Table 5. Band gap of some solids
Material	$E_g$ (eV)
GaInP2	1.9
CePd2Ga	0
Ga0.6In1.4Se3	2.09
GaV4Se8	0.17